Another example is C₅H₆IN₃O₂, with a gap of 2.53 eV. Take the gap of BaNbO(IO₃)₅ to be about 3.64 eV. The gap of holmium sesquisulfide is 2.58 eV. Holmium sesquioxide is an insulator whose gap is 5.3 eV.